What is the gap of Rh3Th7? It has none, as it is a metal.

The conduction band of Th3As4 lies around 0.43 eV above its valence band.

Ir2Th is a metal, with no gap.

The conduction band of Ba2ThS6 lies approximately 2.46 eV above its valence band.